Hg3AsSe4Br has a gap of about 2.1 eV.

For TlPb2Br0.5I4.5, Eg = 2.39 eV.

Rubidium bromide (RbBr) possesses a gap of 7.4 eV.

Y2C2Br2 is a metal, with no gap.